Measured properties

- Cs6UMo4O18 (P-1): unit cell (experimental) 22.39 Å³ per atom
- CaV2H8O10 (P-1, 298 K): unit cell (experimental) 10.13 Å³ per atom
- LaZn2 (Imma): unit cell (experimental) a = 4.689 Å, b = 7.638 Å, c = 7.593 Å
- NaEuH6C2SO10 (P-1, 100 K): unit cell (experimental) 10.64 Å³ per atom
- LiGeBO4 (Fmm2): unit cell (experimental) a = 6.365 Å, b = 6.371 Å, c = 6.885 Å, 9.97 Å³ per atom
- UFe3B2 (P6/mmm): unit cell (experimental) a = 5.051 Å, c = 2.997 Å, 11.04 Å³ per atom
- Zr0.9231Sc0.0769O1.9615 (P42/nmc, nanostructure): unit cell (experimental) c = 5.142 Å
- DyCuAl (P-62m, polycrystal, 300 K): unit cell (experimental) a = 7.02 Å, c = 4.035 Å
- Ca3BN3 (P4/mmm): unit cell (experimental) a = 3.549 Å, c = 8.214 Å
- YCuAs2 (P4/nmm, 293 K): unit cell (experimental) a = 3.888 Å, c = 9.881 Å, 18.67 Å³ per atom
- LiLuF4 (I41/a, nanostructure): unit cell (experimental) a = 5.119 Å, c = 10.541 Å
- CoO2 (Cm): unit cell (experimental) 10.12 Å³ per atom
- UPt2 (Cmcm): unit cell (experimental) a = 4.12 Å, b = 9.68 Å, c = 5.6 Å, 18.61 Å³ per atom
- Pd1.5Mn0.5Si (P-62m): unit cell (experimental) a = 6.491 Å, c = 3.466 Å
- Na3VS2O2 (Pbca): unit cell (experimental) a = 5.927 Å, b = 17.667 Å, c = 11.627 Å, 19.02 Å³ per atom
- C16H16N2O2 (P21/c, 150 K): unit cell (experimental) a = 6.499 Å, b = 16.459 Å, c = 7.179 Å
- UNi7B4O16 (Pnnm): unit cell (experimental) a = 4.501 Å, b = 20.2 Å, c = 5.861 Å, 9.52 Å³ per atom
- C12H8O2S (C2/c, 173 K): unit cell (experimental) 10.61 Å³ per atom
- Fe4O5 (Cmcm, powder): unit cell (experimental) a = 2.893 Å, b = 9.807 Å, c = 12.583 Å
- TmRhSn (P-62m): unit cell (experimental) a = 7.537 Å, c = 3.69 Å
- Ni0.75Co0.25Al2O4 (Fd-3m, nanostructure): unit cell (experimental) a = 8.052 Å
- LiH3C3O3 (C2/m, 293 K): unit cell (experimental) 9.11 Å³ per atom
- Al(HO)3 (P212121): unit cell (experimental) a = 5.063 Å
- In1.94Fe0.06O3 (R-3c, nanostructure): unit cell (experimental) a = 5.48 Å, c = 14.5 Å
- KBiO2 (C2/c): unit cell (experimental) a = 7.831 Å, b = 7.909 Å, c = 5.969 Å
- KV10S16 (P2): unit cell (experimental) 17.41 Å³ per atom
- SmHBr (P4/nmm, powder): unit cell (experimental) c = 7.21 Å
- C5H5ON3 (P21/c, 10 K): unit cell (experimental) 9.62 Å³ per atom
- Ga2O3 (Ia-3, film): unit cell (experimental) a = 9.255 Å
- Ti0.96Zr0.106Al0.934 (P4/mmm): unit cell (experimental) c = 4.087 Å
- LaCdAu (P-62m): unit cell (experimental) a = 7.862 Å, c = 4.159 Å, 24.74 Å³ per atom
- MnCo0.6Fe0.4Si (Pnma, 295 K): unit cell (experimental) a = 5.801 Å, b = 3.707 Å, c = 6.926 Å